La₂PbSe₄ is known to have a band gap of 1.26 eV.

The band gap of Pb0.94Sn0.06Se0.94Te0.06 is approximately 0.16 eV.